Experimental results

| formula | value [eV], lab-measured |
|---|---|
| CdS (P63mc): Valence-band shear deformation potential D5 (equal to the exciton C5) of wurtzite CdS, in eV per unit strain. It multiplies the basal-plane shear (exx - eyy +/- 2i exy, with exy half the engineering shear angle) and mixes and pushes apart the A and B valence bands at the gap. Sign as in the Chuang-Chang Hamiltonian, tensile strain positive | -1.5 |